Forbidden gap
- CrCl3: 3.0 eV
- Cr: 0 eV